Values from experiment

Experiment gives RbI (Fm-3m, 300 K) a linear thermal expansion coefficient of 41.5 10⁻⁶/K.

Experiments find that LiF (Fm-3m, powder, 303 K) has a linear thermal expansion coefficient of 34.1 10⁻⁶/K.

Experiment gives TiO2 (I41/amd, powder, 298.15 K) a linear thermal expansion coefficient of 5.78 10⁻⁶/K.

Experiments find that CsPbCl3 (Pnma, 295 K) has a linear thermal expansion coefficient of 42 10⁻⁶/K.